Ho has no bandgap: it is a metal. Ho₂O₃ exhibits a bandgap of around 5.3 eV. Lu0.5Ho0.5VO4's bandgap is 3.68 eV. Ho₂Al₃Si₂ is a metal (Eg = 0 eV).